Co2MnGe is a metal, with no band gap. ZrCo2Zn20 is a metallic conductor, and has no band gap. The valence and conduction bands of Li2CoSnS4 are separated by 2.42 eV. What is the band gap of CoP3? It is around 0.43 eV.